Measured properties

## GaP (P63mc, nanostructure): Lower bound on the In fraction x on the Ga site at which the lowest gap of wurtzite In(x)Ga(1-x)P changes from pseudo-direct (weak, as in GaP) to direct (bright) as In is added; the change lies between x = 0.28 and 0.41, each +/- 0.04
Measured results
value: 0.28 In fraction x